Experimental results

Fe2N0.91 (P6322, powder, hexagonal epsilon, in the basal plane, 295 to 573 K) by measurement -> linear thermal expansion coefficient 25.6 10⁻⁶/K
NiCoMnAl (Pm-3m, 340 K) by measurement -> linear thermal expansion coefficient 20 10⁻⁶/K
TiO2 (I41/amd, powder, in the basal plane, 298.15 K) by measurement -> linear thermal expansion coefficient 4.469 10⁻⁶/K